Table 9. Band gap of some solids
Material	Eg (eV)
HgIn2Se4	1.45
Hg2Cl2	3.5
Tl2Hg3S4	2.05
CsHgBr3	3.0
Cs4HgSe4HO0.5	1.7
Cu2HgGeS4	1.6
Hg3Te2Cl2	2.63
Cd2Hg2Br2S2	2.41
K2HgSnSe4	2.01
Hg5In2Te8	0.7